Measured properties

[experimental] CaCuF4 (I4/mcm): unit cell = a = 5.377 Å, c = 10.32 Å, 12.43 Å³ per atom
[experimental] C6H7ClN (P-1, 293 K): unit cell = 10.07 Å³ per atom
[experimental] Hf(MoO4)2 (C2/c, powder): unit cell = a = 11.414 Å, b = 7.91 Å, c = 7.439 Å
[experimental] UH5C6N2O7 (P21/c, 293 K): unit cell = 11.39 Å³ per atom
[experimental] GdTa7O19 (P-6c2, 100 K): unit cell = a = 6.209 Å, c = 19.909 Å
[experimental] Si0.043Ge0.957O2 (P3121): unit cell = a = 4.981 Å, c = 5.627 Å
[experimental] C5H9NO5Rh (P-1): unit cell = 9.78 Å³ per atom
[experimental] MnGe (P213, cubic B20 (FeSi type)): unit cell = a = 4.797 Å
[experimental] Cs2AgNbSe4 (Fddd): unit cell = b = 14.473 Å
[experimental] K2NaCrF6 (Fm-3m, 293 K): unit cell = a = 8.275 Å, 14.17 Å³ per atom
[experimental] EuH12N3O15 (P-1, 173 K): unit cell = 10.03 Å³ per atom
[experimental] Sn3PO4F3 (R3, 295 K): unit cell = a = 11.854 Å, c = 4.627 Å
[experimental] SmTl (Pm-3m): unit cell = a = 3.83 Å, 28.09 Å³ per atom
[experimental] Mn2Mo3O8 (P63mc, 300 K): unit cell = a = 5.798 Å, c = 10.271 Å
[experimental] Ca0.4799Mn0.02Gd0.3334Mo0.4999W0.5001O4 (I41/a, tetragonal scheelite): unit cell = a = 5.237 Å
[experimental] BaSrGa4 (P6/mmm, 293 K): unit cell = a = 4.386 Å, c = 4.918 Å
[experimental] SrCu2O3 (Cmmm, powder, 290 K): unit cell = c = 3.493 Å
[experimental] Zr0.5Hf0.5B2 (P6/mmm): unit cell = a = 3.155 Å, c = 3.497 Å
[experimental] Lu10Ni1.28Al2.72 (P63/mmc, 293 K): unit cell = a = 9.299 Å, c = 9.27 Å
[experimental] TlFe0.22Al0.78As2O7 (P-1): unit cell = a = 6.296 Å, b = 6.397 Å, c = 8.242 Å
[experimental] Te3P2O11 (P21/c): unit cell = 13.78 Å³ per atom
[experimental] CsPbBr3 (Pnma): unit cell = a = 8.255 Å, b = 11.759 Å, c = 8.207 Å, 39.83 Å³ per atom
[experimental] C20H12FeN8Pd (P-1, 200 K): unit cell = 11.15 Å³ per atom
[experimental] Zr2Co0.176Ni0.824 (I4/mcm, 303 K): unit cell = a = 6.481 Å, c = 5.279 Å